| Compound | Band-gap energy (eV) |
|---|---|
| TlTaS3 | 0.78 |
| tantalum diantimonide | 0 |
| K3Ta3B2O12 | 4.0 |
| strontium bismuth tantalate (SrBi2Ta2O9) | 4.0 |